The bandgap of YCu2 is 0 eV, as it is metallic.

Ni3CuN is metallic, so its bandgap is 0 eV.

CeMg2Cu9 is a metallic conductor, and has no bandgap.

Consider C16H24Cl4CuN2, which has a bandgap of 2.53 eV.

For Nb8Cu2O21, the bandgap is around 1.65 eV.

For CuTh2, the bandgap is zero.

How wide is the bandgap in Cu3AsSe4 (I-42m)? It's 0.88 eV.

Copper germanium selenide (Cu2GeSe3) is a semiconductor. Its bandgap is 0.78 eV.

MgCu2O3 is a semiconductor. Its bandgap is 1.0 eV.

Another example is copper tantalum selenide (Cu3TaSe4), with a bandgap of approximately 2.35 eV.